Table 8. Bandgap of some solids
Material	$E_g$ (eV)
Rb₇Sb₃Cl₁₆	3.27
BiSnSbO₆	2.83